The gap in Zn0.05Cd0.95S amounts to around 2.48 eV. Cadmium pyrotantalate (Cd2Ta2O7) is characterized by a gap of about 3.35 eV.